{"formula": "CaV4Cu3O12 (Im-3)", "source": "measured", "unit cell": "a = 7.285 Å, 9.66 Å³ per atom"}
{"formula": "LiZnPH2O5 (Pca21, 293 K)", "source": "measured", "unit cell": "a = 16.56 Å, b = 5.013 Å, c = 10.022 Å, 10.40 Å³ per atom"}
{"formula": "Rb2Ca2S3O12 (P213, 293 K)", "source": "measured", "unit cell": "a = 10.553 Å, 15.46 Å³ per atom"}
{"formula": "Ge2Sb2Te4Se (R-3m)", "source": "measured", "unit cell": "a = 4.198 Å, c = 10.446 Å"}
{"formula": "Y0.5Lu0.5MnO3 (P63cm, 300 K)", "source": "measured", "unit cell": "a = 6.09 Å, c = 11.379 Å"}
{"formula": "In4Se3 (Pnnm, powder)", "source": "measured", "unit cell": "a = 15.287 Å, b = 12.306 Å, c = 4.08 Å"}
{"formula": "LiMnO4 (Cmcm)", "source": "measured", "unit cell": "a = 5.514 Å, b = 8.398 Å, c = 6.359 Å, 12.27 Å³ per atom"}
{"formula": "YPdBi (F-43m, powder, half-Heusler C1b)", "source": "measured", "unit cell": "a = 6.638 Å"}
{"formula": "NbPt3 (P21/m)", "source": "measured", "unit cell": "15.35 Å³ per atom"}
{"formula": "Pb0.952Ti0.048O1.048 (P4/nmm)", "source": "measured", "unit cell": "a = 3.968 Å, c = 4.989 Å"}
{"formula": "Cd2P3I (C2/c)", "source": "measured", "unit cell": "a = 8.255 Å, b = 9.304 Å, c = 7.514 Å"}
{"formula": "Li2ZnGe (F-43m)", "source": "measured", "unit cell": "a = 6.114 Å, 14.28 Å³ per atom"}
{"formula": "Mn0.8Co2.2O4 (Fd-3m, cubic spinel)", "source": "measured", "unit cell": "a = 8.168 Å"}
{"formula": "H10C5NClO (P212121, 200 K)", "source": "measured", "unit cell": "a = 6.139 Å, b = 8.954 Å, c = 12.598 Å, 9.62 Å³ per atom"}
{"formula": "Li3Co2SbO6 (C2/m, powder, 298 K)", "source": "measured", "unit cell": "a = 5.272 Å, b = 9.087 Å"}
{"formula": "NiH6C4O6 (P21/c, 298 K)", "source": "measured", "unit cell": "9.56 Å³ per atom"}
{"formula": "CoV2O4 (Fd-3m, powder, cubic spinel)", "source": "measured", "unit cell": "a = 8.407 Å"}
{"formula": "C10H5FNO (P-1, 293 K)", "source": "measured", "unit cell": "10.94 Å³ per atom"}
{"formula": "CoPH6C2NO4 (P-1, 293 K)", "source": "measured", "unit cell": "9.06 Å³ per atom"}
{"formula": "Mg2FeH6 (Fm-3m)", "source": "measured", "unit cell": "a = 6.43 Å, 7.38 Å³ per atom"}
{"formula": "EuAu5 (P6/mmm)", "source": "measured", "unit cell": "a = 5.576 Å, c = 4.575 Å, 20.53 Å³ per atom"}
{"formula": "CuH20S2N2O14 (P21/c, 293 K)", "source": "measured", "unit cell": "8.86 Å³ per atom"}
{"formula": "SrRuO3 (Pnma, powder)", "source": "measured", "unit cell": "a = 5.535 Å, b = 7.85 Å, c = 5.571 Å"}
{"formula": "Na2ZnSiO4 (Pc)", "source": "measured", "unit cell": "12.51 Å³ per atom"}
{"formula": "Ba3Nb2CoO9 (P-3m1, powder, 295 K)", "source": "measured", "unit cell": "a = 5.774 Å, c = 7.085 Å"}
{"formula": "EuAl3Pd2 (P6/mmm)", "source": "measured", "unit cell": "a = 9.46 Å, c = 4.275 Å, 18.41 Å³ per atom"}
{"formula": "C6H2Br2O (P21/c, 100 K)", "source": "measured", "unit cell": "14.55 Å³ per atom"}
{"formula": "Mn3GaC (Pm-3m, powder)", "source": "measured", "unit cell": "a = 3.899 Å"}
{"formula": "BeH2O2 (P212121, 5 K)", "source": "measured", "unit cell": "a = 4.526 Å, b = 4.631 Å, c = 7.019 Å, 7.36 Å³ per atom"}
{"formula": "P10Au7I (P-62m)", "source": "measured", "unit cell": "a = 6.173 Å, c = 11.107 Å, 20.36 Å³ per atom"}
{"formula": "Cs4B9Se9 (P-1)", "source": "measured", "unit cell": "26.52 Å³ per atom"}
{"formula": "PbTe (Fm-3m, powder, rock salt, 15 K)", "source": "measured", "unit cell": "a = 6.43 Å"}